Values from experiment

YGaCo4 (P6/mmm, for Co, 2 K) by measurement -> ordered moment 1.6 μB
Ni2SnU2 (P4/mbm, at 5 K, by neutron diffraction, on a single crystal, for U) by measurement -> ordered moment 0.87 μB
Fe3Ga (Fm-3m, for Fe) by measurement -> ordered moment 2.5 μB
Ce2Te5 (Cmcm, at 1.7 K, by neutron diffraction, on a powder, on one Ce site, the other having almost none, for Ce) by measurement -> ordered moment 0.85 μB
Yb2Pt2Pb (P42/mnm, powder, for Yb, 1.5 K) by measurement -> ordered moment 2.5 μB
EuO0.96 (Fm-3m, film, 4.4 nm, for Eu, 5 K) by measurement -> ordered moment 6.8 μB
TbMn6Sn6 (P6/mmm, for Tb) by measurement -> ordered moment 8.6 μB
KAgF3 (Pnma, give or take 0.15, at 2 K, by neutron diffraction, on a powder, for Ag) by measurement -> ordered moment 0.47 μB
FePt (P4/mmm, by neutron diffraction, on a bulk sample, for Fe) by measurement -> ordered moment 2.8 μB
Cu0.9958Zn0.0042GeO3 (Pmma, for Cu) by measurement -> ordered moment 0.06 μB
Fe0.95Co0.05Pt (P4/mmm, 22 nm, L1_0 ordered, for Fe, 300 K) by measurement -> ordered moment 2.5 μB
Ba2CoO4 (P21/c, monoclinic, for Co, 5 K) by measurement -> ordered moment 2.7 μB
LiFeW2O8 (C2/c, give or take 0.1, the amplitude of a nearly circular cycloid, at 5 K, by neutron diffraction, on a powder, for Fe) by measurement -> ordered moment 4.2 μB
V2O3 (C2/c, at a low temperature, by neutron diffraction, on a powder and single crystals, for V) by measurement -> ordered moment 1.2 μB
UPt2Si2 (P4/nmm, the component along c, beside a modulation of 0.72 μB, at 2.3 K, by neutron diffraction, on a single crystal, for U) by measurement -> ordered moment 1.9 μB
FeCr2S4 (Fd-3m, at 4 K, by neutron diffraction, on a powder, for Fe) by measurement -> ordered moment 3.7 μB
Pr2Fe2O3Se2 (Immm, powder, orthorhombic low-temperature phase, for Fe, 1.5 K) by measurement -> ordered moment 3.4 μB
AsN2U2 (P-3m1, at 4 K, by neutron diffraction, for U) by measurement -> ordered moment 1.6 μB
LuMnSi (Pnma, at 2 K, by neutron diffraction, for Mn) by measurement -> ordered moment 2.2 μB
CuSe2O5 (C2/c, monoclinic, for Cu, 6 K) by measurement -> ordered moment 0.52 μB
TbNi10Si2 (P4/nmm, at 1.6 K, by neutron diffraction, on a powder, for Tb) by measurement -> ordered moment 9 μB
As2PdO6 (P-31m, at 5 K, by neutron diffraction, on a powder, for Pd) by measurement -> ordered moment 1.9 μB
NaCu2O2 (Pnma, powder, orthorhombic, for Cu) by measurement -> ordered moment 0.56 μB
USb (Fm-3m, for U) by measurement -> ordered moment 2.8 μB
NdMnSi (Pmmn, powder, for Nd, 2 K) by measurement -> ordered moment 2.6 μB
Yb2Ti2O7 (Fd-3m, at 0.06 K, by neutron diffraction, on a powder, for Yb) by measurement -> ordered moment 0.95 μB
Fe2AlB2 (Cmmm, powder, for Fe, 2 K) by measurement -> ordered moment 1.2 μB
NdCrO4 (I41/amd, powder, for Nd, 2 K) by measurement -> ordered moment 0.62 μB
FeNi (Fm-3m, for Fe) by measurement -> ordered moment 2.6 μB
LuFeO3 (P63cm, film, 250 nm, for Fe, 5 K) by measurement -> ordered moment 2.9 μB
MnSbAu (F-43m, for Mn) by measurement -> ordered moment 4.2 μB
MnO (R-3m, powder, for Mn, 2 K) by measurement -> ordered moment 4.6 μB